Measured properties

composition, source, linear thermal expansion coefficient [10⁻⁶/K]
"NbC (Fm-3m, as a mean over that range, from 296 to 1,273 K, by optical dilatometry, on a dense, pure sample)", measured, 7.21
"Mg3.49Y0.01Sb1.5Bi0.5 (P-3m1, 303 to 724 K)", measured, 21.2